NdCuTeO has a forbidden gap of 2.26 eV.

The valence and conduction bands of Nd4Se3O4 are separated by around 1.87 eV.

E_g(Nd2S3) = 2.65 eV.

Nd2Se3 is characterized by a forbidden gap of 1.6 eV.